Reported measurements

compound	unit cell (measured)
Nd3BrO4 (Cmcm, powder)	a = 4.179 Å, b = 12.223 Å, c = 12.079 Å
Ni0.98Li0.02O (Fm-3m, doped, rock salt)	a = 4.169 Å
ZnFe1.8Ga0.2O4 (Fd-3m)	a = 8.429 Å
SrV10O15 (Cmce)	a = 11.574 Å, b = 9.915 Å, c = 9.324 Å, 10.29 Å³ per atom
Ti2CuNi (Pmma)	c = 4.55 Å
Ba4Cl6O (P63mc)	a = 9.97 Å, c = 7.49 Å, 29.31 Å³ per atom
TlCuHSO5 (P21/m)	12.96 Å³ per atom
Sr1.98Ca0.02NiWO6 (I4/m)	a = 5.563 Å, c = 7.919 Å
KV4O10 (Cmcm)	a = 3.678 Å, b = 11.612 Å, c = 18.633 Å, 13.26 Å³ per atom
C4H7O2N3 (P21/c, 90 K)	8.76 Å³ per atom
Ce3NbO7 (Pnma, powder)	a = 7.712 Å, b = 11.041 Å, c = 7.551 Å
Gd3CoNi (C2/m, 296 K)	23.03 Å³ per atom
NiSi (Pmmn, powder)	b = 3.274 Å
NbReSi (P-62m, hexagonal ZrNiAl-type, 300 K)	a = 6.719 Å, c = 3.485 Å
Mg2Ni0.9Co0.1 (P6222)	a = 5.21 Å, c = 13.251 Å
CHO (P-1, 160 K)	9.64 Å³ per atom
Sm2Fe15Cr2 (R-3m)	a = 8.533 Å, c = 12.442 Å
Tm0.1Sc0.242Y1.658O3 (Ia-3)	a = 10.503 Å
Ag4H6C6I5NO2 (P21/c, 293 K)	19.96 Å³ per atom
Ce0.157Co4Sb11Sn (Im-3, filled skutterudite, 298 K)	a = 9.049 Å
NaCrS2 (R-3m, powder)	a = 3.527 Å, c = 19.351 Å
Cs2Co3N24 (P21/c)	16.21 Å³ per atom
PH6N3O (P21/c)	9.05 Å³ per atom
C20H12S3 (P21, 296 K)	11.41 Å³ per atom